SmZnAsO is a semiconductor. Its band gap is 1.9 eV.

Li2ZnSiS4 is a wide-gap material whose band gap is around 3.9 eV.